Measured properties

When Sr5Nb4O15 (P-3c1, powder, 298 K) is measured, the heat capacity is 477.8 J/(mol K).

When NdTaO4 (C2/c, powder, 298.15 K) is measured, the heat capacity is 121.4 J/(mol K).